Reported measurements

formula & method & Poisson's ratio \\
\hline
Ti3Si0.5Ge0.5C2 (P63/mmc, 300 K) & experiment & 0.2 \\
Si2N2O (Cmc21, polycrystal, 100% dense) & experiment & 0.2 \\
In4Se3 (Pnnm, powder) & experiment & 0.25 \\
ZnS (P63mc) & experiment & 0.31 \\